LaOCuSe is known to have a band gap of approximately 2.8 eV.

SrTmCuS3 is a semiconductor with a band gap of 2.57 eV.

Cu2ZnSiTe4's band gap is 1.47 eV.

EuCu5 is a metal (E_g = 0 eV).